- YbBO3 (C2/c, powder): unit cell (lab-measured) a = 11.201 Å, b = 6.473 Å, c = 9.49 Å